{"formula": "CdS (F-43m, nanostructure, 295 K): Room-temperature (not low-temperature) saturation magnetization per gram of weakly ferromagnetic zinc blende CdS nanoparticles with 2.5 at.% Ni; the undoped particles are diamagnetic", "source": "experimental", "value [1e-4 emu/g]": 865.9}